Experimental results

compound & method & exciton binding [eV] \\
\hline
InAs (F-43m, by magnetoabsorption) & experiment & 0.001 \\